Experimental results

Researchers measured InSb2S4Cl (C2/m, UV-vis diffuse reflectance) and found that its band gap is 1.8 eV.

When In0.91Ga0.09As (F-43m, photoluminescence, 10 K) is measured, the band gap is 0.47 eV.

Researchers measured Cs4HgSe4HO0.5 (P21/c, diffuse reflectance) and found that its band gap is 1.7 eV.

When Mg2Si (Fm-3m, film, 414 nm, Optical absorption) is measured, the band gap is 0.79 eV.

Researchers measured GaS (P63/mmc, beta polytype, hexagonal, 77 K) and found that its band gap is 2.59 eV.

Researchers measured EuO (Fm-3m, extrapolated to 0 K, by optical absorption) and found that its band gap is 0.95 eV.

Researchers measured BiTaO4 (P-1, powder, UV-visible diffuse reflectance) and found that its band gap is 2.77 eV.

Researchers measured Sb2S3 (Pnma, film, orthorhombic stibnite, UV-vis-NIR transmission) and found that its band gap is 1.62 eV.

When Rb2TeBr6 (Fm-3m, experimental optical value tabulated in a review) is measured, the band gap is 2.19 eV.

When Cu2NiSnSe4 (I-4, powder, diffuse reflectance) is measured, the band gap is 1.1 eV.

When Cu3AsS4 (Pmn21) is measured, the band gap is 1.36 eV.

Researchers measured BaCd2P2 (P-3m1, powder, photoluminescence) and found that its band gap is 1.46 eV.

Researchers measured Ga2HgSe4 (I-4, experimental column of Table 2) and found that its band gap is 2.08 eV.

When ZnO (F-43m, film, band-edge photoluminescence, 300 K) is measured, the band gap is 3.27 eV.

Researchers measured AgBi(PSe3)2 (R-3, nanostructure, 50 nm, optical transmittance, 20 K) and found that its band gap is 1.6 eV.

When TaCuS3 (Pnma, photoluminescence) is measured, the band gap is 1.24 eV.

When MoO3 (Pnma, film, orthorhombic layered, spectroscopic ellipsometry) is measured, the band gap is 2.7 eV.

Researchers measured NiWO4 (P2/c, nanostructure, UV-Vis-NIR absorbance) and found that its band gap is 2.5 eV.

When SrBiClO2 (Cmcm, powder) is measured, the band gap is 3.5 eV.

Researchers measured PdSe2 (Pbca, powder, resistivity) and found that its band gap is 0.4 eV.

When SnO2 (Pbcn, film, optical transmission) is measured, the band gap is 3.74 eV.

When BiTeBr (P3m1, polar trigonal layered, optical spectroscopy) is measured, the band gap is 0.6 eV.

Researchers measured ThNF (R-3m, approximate experimental value) and found that its band gap is 3.0 eV.

When NbS3 (P-1, photoconduction edge) is measured, the band gap is 1.0 eV.